Measured properties

| formula | refractive index, measured |
|---|---|
| Ag2SO4 (Fddd, powder, at 589 nm, middle principal value) | 1.775 |
| LaBO3 (Pnma, powder, at 589 nm, least principal value) | 1.8 |
| MgMoO4 (C2/m, powder, at 589 nm, middle principal value) | 1.83 |
| KBF4 (Pnma, at 589 nm, middle principal value) | 1.3245 |
| FeBO3 (R-3c, at 1150 nm, in the basal plane) | 2.101 |
| YAlO3 (Pnma, at 620 nm, orthorhombic distorted perovskite (Pbnm), middle principal value, 300 K) | 1.933 |
| PbCrO4 (P21/c, at 671 nm, least principal value) | 2.31 |
| Si (Fd-3m, at 5500 nm, 295 K) | 3.4218 |